| Compound | Eg (eV) |
|---|---|
| molybdenum | 0 |
| Bi4MoWO12 | 2.59 |
| FeZnMo3O8 | 1.2 |
| ErMo6S8 | 0 |
| Mo0.91W0.09Te2 | 0.98 |
| NiMoO4 (C2/m) | 2.2 |
| Ga2Mo2C | 0 |
| PbMo6Se8 | 0 |
| Mo5Ge3 | 0 |
| rubidium molybdenyl iodate | 3.1 |